Copper tantalum sulfide's band gap is about 2.75 eV.

The band gap in K2Hg6S7 amounts to 1.51 eV.

CuBiSCl2 and Sr2SiS4 have band gaps of 1.44 and 4.35 eV, respectively.

SrCdSiS4 possesses a band gap of approximately 3.61 eV.

The accepted value for the band gap of AgInS2 (chalcopyrite) is approximately 1.9 eV.